The accepted value for the band gap of CsSn0.28Ge0.72Br3 is 2.3 eV. Take the band gap of Cs2MgSn3Se8 to be approximately 1.92 eV.